{"formula": "Mg2SiO4 (Pnma): isothermal Anderson-Grüneisen parameter δT = dln(thermal expansion coefficient)/dln(volume) (positive where compression lowers the expansion coefficient), as one mean over a wide range of temperature, from the bulk modulus's measured fall on heating", "source": "experimental", "value [1]": 5.46}
{"formula": "ReO3 (Pm-3m, powder): Exponent beta with which the rotation angle of the ReO6 octahedra grows with pressure above the tilt transition of ReO3, angle proportional to (P - Pc)^beta, fitted from 5.0 to 27.4 kbar", "source": "experimental", "value [1]": 0.322}
{"formula": "CaF2 (Fm-3m, fluorite): K0' at zero pressure", "source": "experimental", "value [1]": 5.22}
{"formula": "Si (Fd-3m, 295 K): elastoresistivity coefficient m44 (off-diagonal resistivity, as a fraction of the unstressed resistivity, per unit of engineering shear strain in the cube axes) of p-type silicon, at room temperature", "source": "experimental", "value [1]": 109.9}
{"formula": "SnS2 (P-3m1, powder): Pressure derivative of the bulk modulus of SnS2, dK/dP at zero pressure, from an equation-of-state fit (K0 = 27.9 GPa) to powder diffraction data up to 10 GPa; positive means the crystal stiffens under pressure", "source": "experimental", "value [1]": 10.7}
{"formula": "FePd3 (Pm-3m, polycrystal): Pressure derivative B' of the bulk modulus (positive: stiffens under pressure) from a free Rydberg-Vinet fit to an ordered polycrystal's cell volume from 0 to 14.5 GPa at room temperature, with B0 = 164.9(2) GPa and V0 = 57.2812 A^3", "source": "experimental", "value [1]": 8.36}
{"formula": "GaN (P63mc, along c, 4 K): Measured EPR g factor, field along c, of the neutral N split interstitial (N-N)N, a paramagnetic spin-1/2 centre with one unpaired electron (a g factor, not an ordered moment)", "source": "experimental", "value [1]": 2}
{"formula": "NbN (P63/mmc, ceramic, hexagonal epsilon-NbN, 300 K): pressure derivative of adiabatic bulk modulus", "source": "experimental", "value [1]": 3.81}
{"formula": "Xe (Fm-3m, 295 K): Pressure derivative of the bulk modulus K' = dK/dP at zero pressure of fcc xenon at room temperature (positive means stiffening on compression), from a Vinet fit to cell volumes measured from 1 to 74 GPa (fitted with V0 = 235.15 A^3 per cubic cell and K0 = 4.54 GPa)", "source": "experimental", "value [1]": 6.26}
{"formula": "FePt (P4/mmm, powder, L1_0 tetragonal, 300 K): K' from third-order Birch-Murnaghan fit to measured P-V data", "source": "experimental", "value [1]": 4.5}
{"formula": "ZrSiO4 (I41/amd): Lower of the two effective EPR g values of dilute Cr on a Si site in zircon (the Z centre, inferred to be Cr3+ with a large zero-field splitting)", "source": "experimental", "value [1]": 1.9991}
{"formula": "In (I4/mmm, powder, 78 K): axial ratio c/a of the face-centred tetragonal cell (1 for fcc) at 78 K, in In with 2.002 at.% Sn", "source": "experimental", "value [1]": 1.09}